The gap of Li3Ge3Se6 is approximately 2.08 eV.

What is the gap of InSe? It is approximately 1.25 eV.

With a gap of around 2.7 eV, ZnSe is a semiconductor.

SrCdSnSe4's gap is 1.54 eV.

It takes 0.34 eV to lift an electron across the gap of Tl4PbSe3.

LaFS0.25Se0.75 exhibits a gap of approximately 2.28 eV.

BaPd(SeO3)2 exhibits a gap of approximately 2.15 eV.

The gap of Zn0.12Mn0.88Ga2Se4 is 2.65 eV.

Another example is Tl2SiSe3, with a gap of 2.1 eV.

It takes approximately 4.2 eV to lift an electron across the gap of Ba2ScSbO6.